BiPO4 (P21/c) is known to have a band gap of around 3.85 eV. Take the band gap of BiYWO6 to be 2.71 eV. BiPt has no band gap: it is a metal. The band gap of Ba2Bi3 is 0 eV, as it is metallic. Bi2Mo2O9 has a band gap of 3.1 eV. For BiGdO3, E_g = 2.25 eV.